Band-gap energy
- UPd2In: 0 eV
- In0.93Ga0.07As: 0.48 eV
- InCuSeS: 1.2 eV
- Eu3In2P4: 0.5 eV
- In3As2P: 0.7 eV
- EuRhIn: 0 eV